compound	linear thermal expansion coefficient (lab-measured) [10⁻⁶/K]
ZnSb (Pbca, powder, orthorhombic ZnSb, along b, 300 K)	12.5
Ca3TaGa1.5Al1.5Si2O14 (P321, along c, 295 to 1473 K)	8.58
UN (Fm-3m, polycrystal, 299 to 1273 K)	8.61
KGd(WO4)2 (C2/c, powder, along a, 298 to 773 K)	13.6
Na2SO4 (Fddd, powder, along a, 303 K)	11
Cu3Sn (Cmcm, polycrystal, 293 K)	19
CaZrO3 (Pnma, along c, 298 to 1675 K)	15.1
B6P (R-3m, powder, along c, 298 to 1280 K)	6.5
Zr0.923Y0.077O1.962 (P42/nmc, along c, 333 to 1173 K)	10.8
AlSi2HO6 (P-1, powder, along b, 298 K)	4.6
Ti3GeC2 (P63/mmc, powder, in the basal plane, 298 to 1073 K)	8.1
PbMoO4 (I41/a, powder, along c, 298 to 1173 K)	30.5